The band gap of dicalcium stannide is 0.9 eV.

With a band gap of approximately 1.83 eV, CaFeSeO (Pnma) is a semiconductor.